Another example is BaHf0.64Zr0.36S3, with a band gap of 1.96 eV.

CdIn2Se2S2 is a semiconductor whose band gap is approximately 1.95 eV.

For palladium(II) sulfide, the band gap is 1.6 eV.

The band gap in La4InSbS9 amounts to about 2.07 eV.